Laboratory data

InAs (F-43m): Phonon deformation potential q of the zone-centre TO phonon of InAs: change in squared frequency, in units of the unstrained omega0^2, per unit normal strain along one cube axis perpendicular to the direction of vibration. Tensile strain is positive, so the negative value means tension softens the mode. Under (001) biaxial strain the in-plane TO mode shifts by [(p+q)*e_inplane + q*e_001]/(2*omega0) | measured | value -2.623 omega0^2 per unit strain